Bandgap
- Ca6As1.01Sb0.99N2: 1.5 eV
- C16H22Br6F2N2Sn: 2.58 eV